Some typical values of the band gap are 0 eV for CeOs2, 2.82 eV for Ce3Br(SiS4)2, 0 eV for CeFe9Si4, 0 eV for cerium trialuminide (CeAl3), 0 eV for CeRu3B2 and 0 eV for CePd2Ga.